TaIrGe is characterized by a bandgap of 1.64 eV.

The accepted value for the bandgap of Ge0.946Sn0.054 is 0.61 eV.